The forbidden gap is 1.73 eV for Hf₃SeS₅, 2.49 eV for Cs₂CdGe₃Se₈, 1.33 eV for GeS0.39Se0.61, 0.17 eV for Cu₂HgSnSe₄, 1.05 eV for CuCd₂InSe₄ and 2.44 eV for Cu3NbS3.4Se0.6.